Gap
- CuSbPbS1.5Se1.5: 1.06 eV
- Na₂SrGeS₄: 3.8 eV
- CsBa₂GeS₄Cl: 3.33 eV
- Cu0.645Ga0.615Ge0.38S2: 2.28 eV